Consider MgEr2S4, which has a band gap of around 2.38 eV. ErAgGe has a band gap of 0 eV. It is a metal. ErPd2Sn is a metal, with no band gap. ErMo6S8 is a metal (Eg = 0 eV).